Take the energy gap of Cs3BAs2 to be 1.8 eV.

Eg(BaZn2As2) = 0.23 eV.